Reported measurements

composition & method & Néel temperature [K] \\
\hline
CeSi (Pnma, on a polycrystal) & experiment & 5.6 \\
CoSnTb (Pnma, of the Tb moments, by magnetometry, for Tb) & experiment & 20.5 \\
EuAl2Si2 (P-3m1, roughly, by magnetic susceptibility and resistivity, on a single crystal) & experiment & 33.6 \\
NiTe2O5 (Pnma) & experiment & 30 \\
CrSe (P63/mmc) & experiment & 280 \\
Ca2InO6Os (P21/c, by magnetic measurements) & experiment & 14 \\
UTeO (P4/nmm, roughly, by neutron diffraction, on coaligned single crystals) & experiment & 150 \\
FeHO2 (Pnma, by SQUID magnetometry, on several aligned single crystals) & experiment & 393 \\
Ag2FeKO8V2 (P-3, roughly, by thermodynamic measurements) & experiment & 3 \\
YbRh2Si2 (I4/mmm, by electrical resistivity, on a single crystal) & experiment & 0.07 \\
CeRhAl4Si2 (P4/mmm, of the Ce moments, by heat capacity, on a single crystal, for Ce) & experiment & 12.6 \\
Ca2CuO3 (Immm, roughly, by muon spin relaxation) & experiment & 11 \\
CoF3 (R-3c) & experiment & 460 \\
Nd2NiO4 (Cmce, roughly, of the Ni moments, by neutron diffraction, on a polycrystal, for Ni) & experiment & 320 \\
FeBr3 (R-3, by neutron diffraction, on a single crystal) & experiment & 14 \\
Sc(FeGe)6 (P6/mmm, on a polycrystal) & experiment & 487 \\
Mn3Si (Fm-3m, roughly) & experiment & 25 \\
EuMg2Sb2 (P-3m1, by heat capacity, on a single crystal) & experiment & 8 \\
Co3O4 (Fd-3m) & experiment & 30 \\
AgGdSi (P-62m, by magnetometry, on a polycrystal) & experiment & 13.4 \\
Sr2NiTeO6 (C2/m, from the maximum of the susceptibility, on a nanocrystalline powder) & experiment & 35 \\
ErPdSn (Pnma) & experiment & 5.2 \\
GdAuMg (P-62m, roughly, by heat capacity, on a polycrystal) & experiment & 81 \\
Ce2PdGa12 (P4/nbm, roughly, by magnetometry and specific heat, on a single crystal) & experiment & 11 \\